Table 7. Band gap of some solids
Material	$E_g$ (eV)
(Al0.11Ga0.89)2O3	4.88
In0.821Ga0.179As	0.54
GaV4Se8	0.17
Ga0.999Eu0.001N	3.39
UGa2	0
Ga0.2In0.8P	1.54